Reported measurements

- Al0.825In0.175N (P63mc, film, in the basal plane, 300 K): electronic permittivity (measured) 4.61
- RbCl (Fm-3m): electronic permittivity (measured) 2.2